The energy gap of HfZr2 is 0 eV, as it is metallic. For ZrAs, the energy gap is zero. Zr5Sn3 is metallic, so its energy gap is 0 eV. Consider Ba4Hf1.056Zr2.944S12, which has an energy gap of about 1.88 eV. Consider ZrS3, which has an energy gap of around 2.1 eV. Take the energy gap of BaHf0.45Zr0.55S3 to be 1.88 eV. For ZrMo2, the energy gap is zero. OsZr has no energy gap: it is a metal. Zr0.8Ti0.2S3 has an energy gap of about 1.65 eV. For Zr4Al3, the energy gap is zero.